For K2ZnS2, the band gap is 3.9 eV.

K2EuGeSe5's band gap is around 1.84 eV.

K3Ta2AsS11's band gap is 2.21 eV.

For K4Ce2Ta10O30, E_g = 2.3 eV.